Zr5Si3 is a metal (Eg = 0 eV).

Trivanadium silicide (V3Si) is a metallic conductor, and has no band gap.

The band gap of Mn0.47Zn0.53SiN2 is approximately 3.8 eV.

SmCo9Si4 has no band gap: it is a metal.